Table 4. Forbidden gap of some solids
Material	E_g (eV)
BiMn2O5	1.2
PbVO2(SeO3)F	2.69
TbCrO3	3.27
Ba2Sb2O2S3	2.78
Ba3S(GeOS3)	3.63
BiYWO6	2.71